With a band gap of 0.68 eV, TlFeSe₂ is a semiconductor. Take the band gap of zinc selenide (ZnSe) to be around 2.7 eV. Consider Al0.9In1.1Se3, which has a band gap of around 2.3 eV. The conduction band of EuCdGeSe₄ lies around 2.25 eV above its valence band. K₃Rb₃Zn₄Sn₃Se₁₃ (E_g = 2.6 eV) is a semiconductor. The valence and conduction bands of Tl₂Ge₂Se₅ are separated by 2.0 eV. For germanium(IV) selenide, the band gap is approximately 2.5 eV. Consider Ga₄SnSe₇, which has a band gap of about 2.55 eV. The band gap of In₄SnSe₄ is 1.6 eV. Copper cadmium tin selenide exhibits a band gap of approximately 0.94 eV.